Measured properties

[lab-measured] Al2Si(O2F)2 (Pnma): elastic constant C13 = 120.4 GPa
[lab-measured] Gd (P63/mmc): elastic constant C13 = 20.72 GPa
[lab-measured] LiAl(SiO3)2 (C2/c): elastic constant C13 = 64.6 GPa
[lab-measured] SnSe (Pnma): elastic constant C13 = 10.7 GPa
[lab-measured] CdSe (P63mc, 300 K): elastic constant C13 = 39.26 GPa
[lab-measured] ZnS (P63mc): elastic constant C13 = 45 GPa
[lab-measured] ZnF2 (P42/mnm): elastic constant C13 = 83 GPa
[lab-measured] BeO (P63mc): elastic constant C13 = 82 GPa
[lab-measured] Zr (P63/mmc): elastic constant C13 = 65.3 GPa
[lab-measured] SiO2 (P3121): elastic constant C13 = 11.9 GPa
[lab-measured] BaTiO3 (P4mm): elastic constant C13 = 114 GPa
[lab-measured] MgSiO3 (Pbca): elastic constant C13 = 50 GPa